Reported measurements

## Sr2CoClO3 (P4/nmm, by neutron diffraction, on a powder)
Experimental results
Néel temperature: 330 K

## Ce3Ge6Pd20 (Fm-3m, by ultrasonic measurements, on a single crystal)
Experimental results
Néel temperature: 0.75 K

## CoAl2O4 (Fd-3m, with about 6% of the Co swapped with Al, by NMR and neutron diffraction, on a powder)
Experimental results
Néel temperature: 9.8 K

## DyInMg (P-62m, give or take 2, by magnetic susceptibility)
Experimental results
Néel temperature: 22 K

## Sr2CoTeO6 (P21/c, on a powder)
Experimental results
Néel temperature: 15 K

## Sr2CoMoO6 (I4/m, of the Co moments, by neutron powder diffraction, on a polycrystal, for Co)
Experimental results
Néel temperature: 36 K

## UIrGe (Pnma, by electrical resistivity, on a single crystal)
Experimental results
Néel temperature: 16.5 K

## SrMnBi2 (I4/mmm, by neutron diffraction, on a single crystal)
Experimental results
Néel temperature: 295 K

## NaMn(GeO3)2 (C2/c, from magnetisation and specific heat)
Experimental results
Néel temperature: 7 K

## USiPd (Pnma, from susceptibility and heat capacity)
Experimental results
Néel temperature: 33 K

## TbTe3 (Cmcm, by neutron diffraction, on a single crystal)
Experimental results
Néel temperature: 6.7 K

## FeBiO3 (R3c, by neutron diffraction, on a single crystal)
Experimental results
Néel temperature: 639.6 K

## Ce3Pd20Si6 (Fm-3m, on cooling from an antiferroquadrupolar phase)
Experimental results
Néel temperature: 0.23 K

## YbB2 (P6/mmm, by susceptibility, heat capacity and resistance, on sintered polycrystals)
Experimental results
Néel temperature: 5.6 K

## CeSnAu (P63mc)
Experimental results
Néel temperature: 4.4 K

## As2PdO6 (P-31m, from susceptibility and heat capacity, on a powder)
Experimental results
Néel temperature: 140 K

## CsCo2Se2 (I4/mmm, by neutron diffraction, on a single crystal)
Experimental results
Néel temperature: 78.1 K

## La2Mn2Se2O3 (I4/mmm, by neutron diffraction, on a powder)
Experimental results
Néel temperature: 168.1 K

## KCrO2 (R-3m, by muon-spin relaxation)
Experimental results
Néel temperature: 23 K

## AuPrSn (P63mc, by neutron diffraction and magnetometry)
Experimental results
Néel temperature: 2.8 K

## DyFeO3 (Pnma, roughly, of the Fe moments, for Fe)
Experimental results
Néel temperature: 645 K

## Dy (P63/mmc, by ultrasound, on a single crystal)
Experimental results
Néel temperature: 178 K

## CeAu2Si2 (I4/mmm, by ac susceptibility, on a polycrystal)
Experimental results
Néel temperature: 10 K

## InPd2Pr2 (P4/mbm)
Experimental results
Néel temperature: 5 K

## Sr3ZnIrO6 (R-3c, roughly, by neutron diffraction, on a powder)
Experimental results
Néel temperature: 17 K

## Li3Ni2SbO6 (C2/m, on a powder)
Experimental results
Néel temperature: 15 K

## Ba2MnTeO6 (Fm-3m)
Experimental results
Néel temperature: 20 K

## MnPt (P4/mmm)
Experimental results
Néel temperature: 975 K

## RbCuCl3 (C2, the upper of two very close transitions, from the heat capacity)
Experimental results
Néel temperature: 18.9 K

## TiNiO3 (R-3, give or take 1, by neutron diffraction, on a single crystal)
Experimental results
Néel temperature: 22 K

## Cu(NCS)2 (P-1, from the magnetic susceptibility, on a powder)
Experimental results
Néel temperature: 12 K

## Lu(Fe2Ge)2 (Pnnm, where the crystal also turns from tetragonal to orthorhombic, by magnetic susceptibility, on a polycrystal)
Experimental results
Néel temperature: 36 K